compound & method & value [1e-2 K/kbar] \\
\hline
YNi2B2C (I4/mmm): Slope of the superconducting transition temperature (Tc = 15.1 K) with uniaxial pressure in the (001) plane, along [110], at zero pressure: dTc/dp_ab, from the measured jumps in thermal expansion and heat capacity by the Ehrenfest relation. Pressure is positive in compression, so in-plane compression lowers Tc and tension raises it. It is for stress along one in-plane axis; equal biaxial stress gives twice this & experiment & -0.74 \\